Be is a metal, with no band gap. BeS is an insulator whose band gap is about 5.5 eV.